The valence and conduction bands of Rb2Sn2S8 are separated by 2.16 eV.

NaSn0.5Mn0.5S2 is a semiconductor with a band gap of about 0.7 eV.

Going from copper iron tin sulphide (Cu2FeSnS4) to Tl4Sn5S12, the band gap rises from 1.5 eV to 1.51 eV.

Another example is Mg2SnS4, with a band gap of around 2.05 eV.

SnCu5 has a band gap of 0 eV. It is a metal.

What is the band gap of magnesium tin nitride? It is around 2.3 eV.

The band gap is 4.6 eV in strontium orthostannate (Sr2SnO4), against 1.7 eV in Gd2SnSe5.

What is the band gap of (K3I)SmB12(GaS4)3? It is 2.35 eV.